Band-gap energy
- cadmium phosphorus triselenide: 2.28 eV
- Li₄CdSn₂S₇: 2.59 eV
- Cd0.97Be0.03Te: 1.61 eV
- cadmium monoantimonide: 0.45 eV
- CdTm₂S₄: 2.4 eV
- Hg0.8Cd0.2Te: 0.17 eV